Laboratory data

composition & method & value [mol% ZnS] \\
\hline
PbS (Fm-3m, 770 K): Upper bound on the equilibrium solubility of ZnS in solid rock-salt PbS below 770 K (Zn replacing Pb), in mol% ZnS; a low limit means that dissolving ZnS costs energy & experiment & 0.2 \\